K₂ZnTe₂ has a band gap of 3.0 eV.

KTiNbO₅ (E_g = 3.6 eV) is a wide-gap material.

With a band gap of approximately 3.15 eV, KYGeS₄ is a wide-gap material.

Going from KMnCuTe₂ to K₇TaAs₄, the band gap rises from 0.95 eV to 1.8 eV.

K₂BaSnS₄ is a wide-gap material. Its band gap is 3.09 eV.

The conduction band of K₂Cd₂Te₃ lies 1.93 eV above its valence band.

Take the band gap of K₂Zn₃Se₄ to be approximately 3.0 eV.

K0.8Ti1.73Li0.27O4 exhibits a band gap of 3.79 eV.

For K₂La₂Ti₃O₁₀, the band gap is 3.6 eV.